As2O3
Bandgap: 4.0 eV

Mn(SbO2)2
Bandgap: 2.65 eV

C5H6ClN3O2
Bandgap: 2.87 eV

Ti4O7
Bandgap: 0.25 eV

YSeBO2
Bandgap: 3.45 eV

Pr4Se3O4
Bandgap: 1.87 eV